Al₂₃O₂₇N₅ is an insulator with a bandgap of 6.2 eV. Consider Bi₄BrI₃O₄, which has a bandgap of 1.78 eV.